Measured properties

composition, source, value [1 (dR/R per unit strain)]
"Li (Im-3m, polycrystal, 303 K): Fractional change in the resistance of polycrystalline Li per unit strain along the current, at fixed cross-section (tensile strain positive, so stretching raises the resistance). Solved from the measured tension and hydrostatic pressure coefficients of the observed resistance near room temperature; it includes the purely geometric part, which is +1", experimental, 1